Lithium zinc phosphide (LiZnP) is characterized by a bandgap of around 2.04 eV.

The bandgap of Cs₂LiVO₄ (3.7 eV) is narrower than that of LiNb0.25Ta0.75O3 (4.18 eV).

The accepted value for the bandgap of Li₂Ga₂GeS₆ is 3.51 eV.